The gap is 5.56 eV for BaZnBO3F, 2.69 eV for PbVO2(SeO3)F, 2.2 eV for silver difluoride, 4.3 eV for Swarts reagent, 9.7 eV for lanthanum(III) fluoride and 2.2 eV for Cs2AgF4.